The accepted value for the forbidden gap of SrY₂O₄ is approximately 6.1 eV.

The forbidden gap of YB₂Ru₃ is 0 eV, as it is metallic.

The valence and conduction bands of YVO₄ are separated by 3.7 eV.

Xe is known to have a forbidden gap of 9.3 eV.